V5Al8 is a metallic conductor, and has no band gap. BaAlBO3F2 ($E_g$ = 7.52 eV) is an insulator. For copper aluminium disulphide (CuAlS2), $E_g$ = 3.5 eV. Ta2AlC is a metallic conductor, and has no band gap. For ytterbium orthoaluminate (YbAlO3), $E_g$ = 5.0 eV. PuAl2 is a metal, with no band gap. Barium monoaluminate has a wider band gap (5.8 eV) than aluminum antimonide (AlSb) (1.6 eV). (Al0.17Ga0.83)2O3 possesses a band gap of 4.98 eV. Ga0.25Al0.75As is characterized by a band gap of around 2.0 eV.